Experimental results

Cs2Ga6Ge3Te14 (P-3m1, 293 K) | experimental | unit cell a = 8.25 Å, c = 14.27 Å, 33.6 Å³ per atom
Y2NiMnO6 (P21/c, powder, 295 K) | experimental | unit cell a = 5.22 Å, b = 5.55 Å
Zn2Ge3O8 (P4332) | experimental | unit cell a = 8.21 Å, 10.7 Å³ per atom
Nb2SB0.4C0.6 (P63/mmc, 293 K) | experimental | unit cell a = 3.3 Å, c = 11.52 Å
La1.69Sr0.31NiO4 (I4/mmm, body-centred tetragonal layered nickelate (K2NiF4 type), 300 K) | experimental | unit cell a = 3.84 Å, c = 12.7 Å
C7H14Cl2O2 (P1, 173 K) | experimental | unit cell 9.8 Å³ per atom
C7H6NO2 (P-1, 150 K) | experimental | unit cell 9.6 Å³ per atom
Rb2CaH4 (I4/mmm) | experimental | unit cell a = 4.5 Å, c = 14.83 Å, 21.4 Å³ per atom
C3H4O2 (P212121, 150 K) | experimental | unit cell a = 6.28 Å, b = 9.49 Å, c = 10.1 Å, 8.4 Å³ per atom
Fe3O4 (Fd-3m) | experimental | unit cell a = 8.4 Å, 10.6 Å³ per atom
K2MnV4O12 (P21/c, 293 K) | experimental | unit cell 16.1 Å³ per atom
MoTe2 (P63/mmc, 2H) | experimental | unit cell a = 3.52 Å, c = 13.97 Å
C38H16O4 (P-1, 100 K) | experimental | unit cell a = 3.8 Å, b = 16.83 Å, c = 26.37 Å
C7H3S2 (C2/c, 298 K) | experimental | unit cell 12.6 Å³ per atom
EuCeCuS3 (Pnma, powder) | experimental | unit cell a = 8.1 Å, b = 4.04 Å, c = 15.9 Å
Sr(RuO3)2 (P-31m, powder, 295 K) | experimental | unit cell a = 5.2 Å, c = 5.23 Å
Sm2SiTeO4 (P21/c) | experimental | unit cell 16.6 Å³ per atom
CuH13C4N5Cl4 (P21/c, 295 K) | experimental | unit cell 11.4 Å³ per atom
YNiBi (F-43m, polycrystal) | experimental | unit cell a = 6.41 Å
CoCrO4 (Cmcm, powder) | experimental | unit cell c = 6.23 Å
MgF2 (P42/mnm) | experimental | unit cell a = 4.62 Å, c = 3.05 Å, 10.9 Å³ per atom
LaGe (Cmcm) | experimental | unit cell a = 4.56 Å, b = 13.77 Å, c = 6.75 Å, 26.5 Å³ per atom
Ti0.9Ag0.1 (P63/mmc) | experimental | unit cell a = 2.95 Å, c = 4.72 Å
PrPO4 (P21/c) | experimental | unit cell 12.3 Å³ per atom